Some typical values of the band gap are 1.84 eV for SbSeBr, 1.22 eV for Sn₂SbSe₂I₃, 0 eV for La₂Sb, 1.0 eV for Li₃Sb (hexagonal), 0.3 eV for Sb₂Te₃, 0.09 eV for Sb2Se1.5Te1.5, 0.1 eV for Ba₄In₈Sb₁₆, 0.23 eV for ScPdSb, 4.02 eV for Ca₂Sb₂O₇ and 0 eV for BaSbPt.